The energy gap is 3.47 eV for Na6ZnS4, 2.7 eV for Na6Pb3(PS4)4, 2.61 eV for Na3BiO4, 2.06 eV for NaGe3P3, 8.7 eV for sodium chloride and 3.04 eV for NaBi3O4Cl2.